Reported measurements

composition, source, unit cell
"Mg2Nd3Sb3O14 (R-3m, powder, tripod kagome, rhombohedral pyrochlore derivative, hexagonal setting, 300 K)", measured, "a = 7.439 Å, c = 17.543 Å"
"B (R-3m, powder)", measured, "a = 4.916 Å, c = 12.575 Å"
"MnFe(NiGe)2 (P63/mmc, 300 K)", measured, "a = 4.074 Å, c = 5.219 Å"
ZrSnTe (P4/nmm), measured, "a = 4.055 Å, c = 8.711 Å"